RhTh is a metallic conductor, and has no gap.

LuRh₄B₄ is a metal, with no gap.

NbRh is a metallic conductor, and has no gap.

Rh₂O₃ (I)'s gap is 1.4 eV.

W₃Re is a metal ($E_g$ = 0 eV).

What is the gap of Mo₃Re? It has none, as it is a metal.

Re₂Sc has a gap of 0 eV. It is a metal.

Rhenium selenide sulfide is a semiconductor whose gap is 1.39 eV.

VRe₃ is metallic, so its gap is 0 eV.

The accepted value for the gap of Rb₂Sn₄S₉ is 2.56 eV.